The conduction band of Bi4Br3IO4 lies 2.02 eV above its valence band. What is the band gap of La0.92Bi1.08S3? It is around 0.98 eV. Bismuth iodide (BiI3) is a semiconductor with a band gap of approximately 1.7 eV. The band gap of Ba5In4Bi5 is 0 eV, as it is metallic. It takes 2.8 eV to lift an electron across the band gap of Bi3O4Cl. For BaBiClO2, E_g = 3.71 eV. The band gap of AgBiSeO is approximately 0.95 eV. For BiI0.3Br0.7, the band gap is 0.2 eV. Bismuth oxychloride is characterized by a band gap of 3.22 eV. With a band gap of 2.07 eV, Cs3Bi2I6Cl3 is a semiconductor.